| Compound | E_g (eV) |
|---|---|
| mercury indium sulfide | 2.0 |
| KEuGeS4 | 1.71 |
| Pb2As2S5 | 1.64 |
| CsDyZnS3 | 3.84 |
| Rb2Hg3Sn2S8 | 2.4 |
| ZnBaOS | 3.9 |